The bandgap in CsSnBr2Cl amounts to 2.1 eV.

The valence and conduction bands of cesium triborate are separated by 7.42 eV.

Cs2AgF4 is a semiconductor. Its bandgap is approximately 2.2 eV.

How wide is the bandgap in Cs2ZnSn3Se8? It's 2.12 eV.

K2CsSb is a semiconductor with a bandgap of about 1.0 eV.

What is the bandgap of Cs2CdGe3S8? It is 3.38 eV.

The valence and conduction bands of Cs3AuP2Se8 are separated by about 2.24 eV.

For caesium (Cs), the bandgap is zero.

CsLi0.2W1.8O6 is a wide-gap material with a bandgap of 3.5 eV.

Cesium triiodide exhibits a bandgap of around 1.79 eV.